YbAlB4 is a metal (E_g = 0 eV).

Niobium trialuminide is metallic, so its band gap is 0 eV.

Al0.66In1.34Se3 is characterized by a band gap of approximately 2.2 eV.

For Mo2Ti2AlC3, the band gap is zero.

Al2CdSe4 (E_g = 2.95 eV) is a semiconductor.

Al0.28In1.72Se3 has a band gap of approximately 2.0 eV.

YbFe2Al10 is a metal (E_g = 0 eV).

AlPtU is a metallic conductor, and has no band gap.

What is the band gap of AlOs? It has none, as it is a metal.

For Cu1.1Al0.9Se1.9, the band gap is 2.61 eV.